Laboratory data

Experiments find that WO2 (P21/c, 298.15 K) has a standard entropy of 50 J/(mol K).